GdRh3C has a bandgap of 0 eV. It is a metal. For GdV2BiO8, the bandgap is 2.6 eV. For LaGdCuO4, $E_g$ = 1.8 eV. GdCo9Si4 has no bandgap: it is a metal. Gd2Sn2O7 is a wide-gap material. Its bandgap is 4.9 eV. For GdAlO3, $E_g$ = 7.08 eV.